| Material | Eg (eV) |
|---|---|
| Rb₃Sb₂Br₉ | 2.48 |
| CrBr₃ | 1.48 |
| CuSe₃Br | 2.0 |
| CsSn0.28Ge0.72Br3 | 2.3 |